Mn3P is a metal, with no band gap.

With a band gap of 1.65 eV, GaP0.2As0.8 is a semiconductor.

Palladium diphosphide (PdP2) has a 0.65 eV band gap.

ZnP2 (P41212) (E_g = 2.21 eV) is a semiconductor.

Mg2PN3 exhibits a band gap of around 5.0 eV.

Ga0.2In0.8P has a 1.54 eV band gap.

It takes about 1.9 eV to lift an electron across the band gap of Si4P4Ru.

Another example is Tl3Bi3(PS4)4, with a band gap of 1.88 eV.

Zirconium ruthenium phosphide is a metal (E_g = 0 eV).

Another example is Li3GaP2, with a band gap of approximately 2.18 eV.